Laboratory data

formula, source, value [mole fraction V]
"Ti (P63/mmc): Maximum equilibrium solubility of V in high-purity hcp (alpha) Ti, in equilibrium with the bcc (beta) Ti-V phase: about 0.037 mole fraction at both 773 K and 873 K", experimental, 0.037